For LaB₄, the band gap is zero.

The band gap of Re₇B₃ is 0 eV, as it is metallic.

Consider BaAl₂B₂O₇, which has a band gap of 6.19 eV.

What is the band gap of BTa₂? It has none, as it is a metal.